| formula | direction of the moments, lab-measured |
|---|---|
| Fe2Mo3O8 (P63mc, of the Fe moments, at 1.7 K, by neutron diffraction, on a polycrystal, for Fe) | along c |